CuGaSe2 (I-42d, film, photoluminescence, 10 K) | measured | band gap 1.7 eV
Bi4IBr3O4 (P4/nmm, diffuse-reflectance absorption edge) | measured | band gap 1.9 eV
PbS0.5Se0.5 (Fm-3m, 300 K) | measured | band gap 0.3 eV
CuInSe1.86Te0.14 (I-42d, external quantum efficiency edge) | measured | band gap 1.0 eV
GaSb (F-43m, optical absorption edge, 80 K) | measured | band gap 0.8 eV
BaZrS0.79Se2.21 (Pnma, orthorhombic distorted perovskite, photoconductivity spectroscopy) | measured | band gap 1.5 eV
CdSe0.29Te0.71 (F-43m, photoluminescence exciton peak) | measured | band gap 1.4 eV
LiInSe2 (Pna21, UV-vis-NIR transmission, 300 K) | measured | band gap 2.8 eV
CdSnAs2 (I-42d, polycrystal, 98% dense, thermal activation of high-temperature resistivity) | measured | band gap 0.2 eV
Sb2S3 (Pnma, film, orthorhombic stibnite, UV-vis-NIR transmission) | measured | band gap 1.6 eV
WS2 (P63/mmc, film, 2 layers, UPS and inverse photoemission) | measured | band gap 2.2 eV
SrTi0.8Zr0.2O3 (Pm-3m, UV-visible absorption onset) | measured | band gap 3.2 eV
WSe2 (P63/mmc, few layer, 2 layers, 2H bilayer, scanning tunneling spectroscopy, 100 K) | measured | band gap 1.6 eV
Cu4O3 (I41/amd, film, optical absorption) | measured | band gap 1.5 eV
AgBi(PSe3)2 (R-3, optical transmission) | measured | band gap 1.4 eV
CdS (P63mc, nanostructure, hexagonal wurtzite, UV-Vis diffuse reflectance) | measured | band gap 2.4 eV